What is the band gap of Cs2ZnGe3Te8? It is 1.07 eV.

NdCuTeO is a semiconductor whose band gap is 2.26 eV.

Technetium is a metal ($E_g$ = 0 eV).

What is the band gap of Mo0.5Tc0.5? It has none, as it is a metal.

TbV2BiO8 is a semiconductor. Its band gap is about 2.62 eV.

Consider Lu0.5Tb0.5VO4, which has a band gap of 3.0 eV.